| Compound | Gap (eV) |
|---|---|
| OsAsS | 1.3 |
| Ga0.917In0.083As0.079Sb0.921 | 0.62 |
| CdAs2 | 1.0 |
| AgHgAsS3 | 1.9 |
| AlAs | 2.16 |
| As4U3 | 0 |